| Compound | E_g (eV) |
|---|---|
| C₅H₆IN₃O₂ | 2.53 |
| Sr3.00N0.92O0.060Sb1.00 | 1.15 |
| Y₃Si₅N₉O | 4.0 |
| Si₂Al₄O₄N₄ | 5.0 |